Sm2MnNiO6 (P21/c, film): Out-of-plane lattice constant (long axis c of the P21/n cell) of a film with 5% Ni/Mn antisite disorder (Ni and Mn swapped, by EXAFS); the best-ordered reference, unchanged within the 0.003 A error at 19% and 47% | experimental | value 7.608 A
PtO2 (P42/mnm): Lattice constant c of PtO2 in the orthorhombic CaCl2-type phase (beta-PtO2, Pnnm), the distorted form of rutile: the short axis along the octahedral chains, matching rutile's c (absolute value) | experimental | value 3.136 A
LaNiO2 (P4/mmm): Lattice constant a under a hydrostatic pressure of 12 GPa (down from 3.9619 A at 0.3 GPa) | experimental | value 3.8953 A
AlHO2 (Pmn21, 295 K): Lattice constant along the octahedral chains (c in P21nm, a in standard Pmn21) at 3.16 GPa, down from 2.8278 A at ambient pressure | experimental | value 2.8197 A
Na2Mg(CO3)2 (R-3): Hexagonal lattice constant c under 13.66 GPa of hydrostatic pressure at room temperature, down from 16.425 A at zero pressure | experimental | value 15.212 A
PbSe (Fm-3m, powder, 295 K): Cubic lattice constant of rock-salt PbSe (1% of Pb replaced by Cr) under a hydrostatic pressure of 5.5 GPa at room temperature (fitted zero-pressure volume 57.24 A^3 per formula unit) | experimental | value 5.93 A
LiNbO3 (R3c, powder): Mean Fe-O bond length of Fe3+ on the Li site in oxidised LiNbO3 with 1 mol% Fe (the mean Li-O bond in the undoped crystal is about 2.16 A) | experimental | value 2.03 A
YGaO3 (P63cm, 100 K): In-plane (Ga,Mn)-O4 bond length, averaged over Ga and Mn, with half of the Ga replaced by Mn (YGa0.5Mn0.5O3) at 100 K; the Ga-O4 bond quoted for pure YGaO3 at 293 K is 2.0172 A | experimental | value 2.0406 A
ZrSi2 (Cmcm, film): Average Zr-Si bond length (ten nearest Si, ±0.01 Å) in a Ti-free C49 ZrSi2 film, the reference for Ti substitution; it falls to 2.74 Å when 80% of the Zr is replaced by Ti | experimental | value 2.8 A
WO3 (P21/c, 1100 K): Lattice constant c (two octahedra high) of the tetragonal P4/ncc phase of WO3 at 1100 K | experimental | value 7.8626 A
FeSe2 (Pnnm): Lattice constant c (Pnnm) under 8.1 GPa at room temperature (3.5859 A at ambient pressure) | experimental | value 3.5088 A
WO3 (P21/c, nanostructure, P21/n setting): Lattice constant c, in the P21/n setting, of monoclinic WO3 with nominal 1 mol% Zn (7.68 A undoped) | experimental | value 7.7 A
B13C2 (R-3m, 293 K): Hexagonal lattice constant a under quasi-hydrostatic compression of 65 GPa, down from 5.5962 Å at ambient pressure, with no phase transition | experimental | value 5.2683 A
MgB2 (P6/mmm, powder, 16 K): Spacing along c between a Mg plane and the adjacent B plane at 16 K in Mg0.5Al0.5B2, the naturally ordered MgB2/AlB2 superlattice of alternating single Mg and Al planes (n = 1), where the B planes relax towards Al | experimental | value 1.737 A
Na3YCl6 (P21/c, powder): Lattice constant a (hexagonal axes, Z = 3) of the rhombohedral R-3 polymorph of Na3YCl6, to which the monoclinic P21/c phase transforms | experimental | value 6.9685 A
Ba(NiAs)2 (I4/mmm, 295 K): Ba-(As,P) distance at 295 K, averaged over the shared As/P site, with P replacing 10.2% of the As in BaNi2As2; shorter than the 3.4258 A of the undoped crystal | experimental | value 3.4216 A